Experiment gives Sr2Cr2AsO3 (P4/nmm, ceramic, Sr2GaO3CuS-type tetragonal, calorimetric) a Debye temperature of 311 K. Experiment gives TiPd2Sn (I4/mmm, polycrystal, calorimetric) a Debye temperature of 237 K. Experiment gives CoCu2SnS2Se2 (I-42m, 97% dense, elastic) a Debye temperature of 267.6 K. Experiment gives GeTe (R3m, ceramic, rhombohedral, elastic, 300 K) a Debye temperature of 215.3 K. Experiment gives V3PN (Cmcm, polycrystal, calorimetric) a Debye temperature of 489 K. Experiment gives LaPt0.88Si1.12 (I41md, tetragonal, ordered derivative of alpha-ThSi2 type with Pt/Si mixing, calorimetric) a Debye temperature of 244 K. Experiment gives LaNi2P0.5Ge1.5 (I4/mmm, calorimetric) a Debye temperature of 333.9 K. Experiments find that LuTlCu4 (F-43m, calorimetric) has a Debye temperature of 260 K.